With a band gap of around 2.3 eV, KBiP2S6 is a semiconductor.

For lithium gallium disulfide, Eg = 4.15 eV.

ZnTm2S4 has a 3.6 eV band gap.

Another example is BaBiBS4, with a band gap of 2.34 eV.

Ti2CuS4 has a band gap of 0 eV. It is a metal.

OsSbS is a semiconductor with a band gap of approximately 1.2 eV.

The band gap of Li6PS5I is 3.91 eV.

Pu3S4's band gap is about 0.5 eV.

Hg3S2Cl2 exhibits a band gap of 2.56 eV.

What is the band gap of Na2BaSnS4? It is 3.27 eV.